Cs2Hg3S4
Band gap: 2.81 eV

caesium antimony chloride
Band gap: 3.0 eV

CsGeB3O7
Band gap: 5.76 eV

Cs2BiAgBr6
Band gap: 2.19 eV

CsPbBrCl2
Band gap: 2.88 eV

cesium lithium yttrium bromide
Band gap: 5.7 eV

Cs2Au2I6
Band gap: 1.31 eV

Cs3BAs2
Band gap: 1.8 eV

cesium sodium indium chloride (Cs2NaInCl6)
Band gap: 4.9 eV

CsPb2Cl5
Band gap: 4.27 eV